TaCuS3
Bandgap: 1.24 eV

Cs2HgSn3S8
Bandgap: 2.72 eV

Tl2SiS3
Bandgap: 2.6 eV

Ti2CuS4
Bandgap: 0 eV

SnS1.4Se0.6
Bandgap: 1.65 eV

Na2In2GeS6
Bandgap: 3.17 eV